Nb₃B₄ is metallic, so its gap is 0 eV. Ta₃Au is a metal, with no gap. LaAuSb₂ is a metallic conductor, and has no gap. Au₅Sn has no gap: it is a metal. AuTeI is known to have a gap of around 0.9 eV. The gap of Au is 0 eV, as it is metallic. AuSe is characterized by a gap of around 0.6 eV. The gap in K₂Au₄CdS₄ amounts to about 2.79 eV. BaAu₂S₂ is known to have a gap of 2.49 eV. The gap of U₃Au₃Sn₄ is 0 eV, as it is metallic.